Some typical values of the band gap are 4.0 eV for lithium indate, 2.29 eV for ZnIn2S4 (hexagonal), 0.99 eV for CuInS0.4Se1.6 and 2.0 eV for Al0.28In1.72Se3.